Tb2Mo3Si4 has no energy gap: it is a metal.

Tb2Al3Si2 is a metal (Eg = 0 eV).